Reported measurements

composition, source, magnetic order
"YbAl2Ge2 (P-3m1, a Pauli paramagnet, from the magnetic susceptibility)", experimental, none
"MnO3V (Pnma, of the Mn moments, either a helix or a spin-density wave, at 1.7 K, by neutron diffraction, on a powder, for Mn)", experimental, antiferromagnetic
Gd2Pd2Pb (P4/mbm), experimental, antiferromagnetic
"V2O3 (C2/c, in alternating ferromagnetic layers normal to the 5.0 Å axis, at 77 K, by neutron diffraction, on a powder and single crystals)", experimental, antiferromagnetic
"Ce5NiPb3 (P63/mcm, of the Ce moments, at low temperature, for Ce)", experimental, ferromagnetic
"Nd2BaNiO5 (Immm, powder, orthorhombic Immm linear-chain nickelate)", experimental, antiferromagnetic
"GdFe2 (Fd-3m, from magnetisation against temperature)", experimental, ferrimagnetic
"Fe3PO7 (R3m, powder, rhombohedral)", experimental, antiferromagnetic
"Dy2Ni3Si5 (Ibam, of the Dy moments, by magnetic measurements, at low temperature, for Dy)", experimental, antiferromagnetic
"FeGeU (P21/m, down to 0.4 K, by heat capacity, on a pressed powder)", experimental, none
"AuNdSn (P63mc, with k = (1/2, 0, 0), at 1.6 K, by neutron diffraction)", experimental, antiferromagnetic
"TlFe3Te3 (P63/m, down to 2 K, by magnetometry, on a single crystal)", experimental, ferromagnetic